For YbMnO3, the bandgap is around 1.35 eV. E_g(Eu2MnGe2S6O) = 2.34 eV. MnP is a metal, with no bandgap. How wide is the bandgap in Mn3TeO6? It's about 2.6 eV.